formula, source, Young's modulus [GPa]
Fe4.94Ni7.06 (Fm-3m), lab-measured, 176
"Zr2.025Ni2Sn0.975 (P42/mnm, 99.1% dense, 295 K)", lab-measured, 171
Zr (P63/mmc), lab-measured, 97.1
AlNi (Pm-3m), lab-measured, 184
"HfB2 (P6/mmm, polycrystal)", lab-measured, 500
Ti5Si3 (P63/mcm), lab-measured, 234
"V2AlC (P63/mmc, polycrystal)", lab-measured, 277
"Ga2O3 (R-3c, film, (0001) face)", lab-measured, 283.4
Bi2S3 (Pnma), lab-measured, 41.5
Au5Sn (R3), lab-measured, 76
Cr3Si (Pm-3n), lab-measured, 351
NbN (Fm-3m), lab-measured, 400
TaC (Fm-3m), lab-measured, 487
"Cu (Fm-3m, at room temperature)", lab-measured, 123.5
"W (Im-3m, bcc alpha-W)", lab-measured, 387
EuTiO3 (Pm-3m), lab-measured, 280
Ta0.8Hf0.2C (Fm-3m), lab-measured, 484
"TmPO4 (I41/amd, polycrystal, 98% dense)", lab-measured, 162
"BeO (P63mc, powder, 273 K)", lab-measured, 386
BeNi (Pm-3m), lab-measured, 186
"PuO2 (Fm-3m, polycrystal)", lab-measured, 249
"ReB2 (P63/mmc, polycrystal)", lab-measured, 712
"Fe5Si3 (P63/mcm, polycrystal, 273 K)", lab-measured, 225
"NdPO4 (P21/c, polycrystal)", lab-measured, 164